Some typical values of the energy gap are 0 eV for LaAl2Ge2, 0 eV for Ir3La7, 0 eV for lanthanum pentanickel, 2.35 eV for LaFS0.51Se0.49, 0 eV for LaRh2As2, 4.4 eV for lanthanum gallium oxide (LaGaO3), 0 eV for La2IOs2, 0 eV for LaCuGa3, 0 eV for La3Sn5 and 0 eV for La3Ru8B6.